U3Bi4Ni3
Band gap: 0.1 eV

NiZr2
Band gap: 0 eV

NpSn3
Band gap: 0 eV

NpBe13
Band gap: 0 eV

NpOs2
Band gap: 0 eV

NpPt3
Band gap: 0 eV